Experimental results

Measurements on SnSe2 (P-3m1, 2.3e+18 carriers per cm³, in the basal plane, Hall, 300 K) yield an electron mobility of 32 cm²/(V s).
By experiment, one obtains for Bi2S3 (Pnma, 300 K) an electron mobility of 200 cm²/(V s).